How wide is the band gap in gallium orthotantalate? It's about 4.61 eV.

Ta3Si is a metal, with no band gap.

It takes 4.0 eV to lift an electron across the band gap of SBT.

It takes 3.88 eV to lift an electron across the band gap of rubidium lanthanum tantalate (RbLaTa2O7).